| formula | unit cell, measured |
|---|---|
| Eu5SiCl6O4 (C2/c) | 21.33 Å³ per atom |
| NpN (Fm-3m, 300 K) | a = 4.897 Å |
| Zr4Ni2N (Fd-3m, powder) | a = 12.17 Å |
| NaNb3O8 (Ibam) | a = 7.324 Å, b = 10.31 Å, c = 7.043 Å, 11.08 Å³ per atom |
| ScCuO2 (P63/mmc, 290 K) | a = 3.215 Å, c = 11.386 Å, 12.74 Å³ per atom |
| ZrGeO4 (I41/amd, powder) | a = 6.694 Å, c = 6.265 Å |
| Ti4CrBi2 (I4/mcm) | c = 5.067 Å |
| Cs2PtCl4 (Cmcm) | a = 10.404 Å, b = 10.133 Å, c = 9.96 Å, 37.50 Å³ per atom |
| NbNi2Sn (Fm-3m) | a = 6.156 Å, 14.58 Å³ per atom |
| C5H4ClCuN (P21/c, 293 K) | 11.51 Å³ per atom |
| MgCO3 (R-3c, calcite type, hexagonal setting, 300 K) | a = 4.634 Å, c = 15.018 Å |
| CaH4IrO2F6 (P21/c, 296 K) | 10.93 Å³ per atom |
| Al4SiC4 (P63mc, hexagonal wurtzite-type Al4SiC4) | a = 3.281 Å, c = 21.704 Å |
| C7H7ClO4 (P-1, 120 K) | a = 3.729 Å, b = 8.243 Å, c = 13.056 Å |
| SrCuO2 (Cmcm, 300 K) | a = 3.57 Å, b = 16.32 Å, c = 3.91 Å |
| HfNiSn (F-43m, powder) | a = 6.076 Å |
| K2SO4 (Pnma, 296 K) | a = 7.478 Å, b = 5.77 Å, c = 10.071 Å, 15.52 Å³ per atom |
| RbLuO2 (R-3m) | a = 3.4 Å, c = 19.15 Å |
| SBr (Aea2) | a = 13.49 Å, b = 6.788 Å, c = 5.245 Å |
| Zn4As2O9 (P21/c) | 11.92 Å³ per atom |
| AgReO4 (I41/a, powder, 295 K) | a = 5.377 Å, c = 11.801 Å |
| HoPtIn (P-62m) | a = 7.581 Å, c = 3.816 Å |
| Cr1.934Mn0.066GaC (P63/mmc) | a = 2.893 Å, c = 12.613 Å |
| EuAgSeF (P4/nmm, powder) | c = 9.218 Å |